| Material | Bandgap (eV) |
|---|---|
| Cu2HgSnSe4 | 0.17 |
| InCuSeS | 1.2 |
| Cu(NCS)2 | 1.3 |
| PrCu2Si2 | 0 |